| Crystal | $E_g$ (eV) |
|---|---|
| PbBi2O6 | 1.92 |
| PbBi2Se4 | 0.32 |
| BiRhO3 | 1.3 |
| bismuth selenoiodide | 1.32 |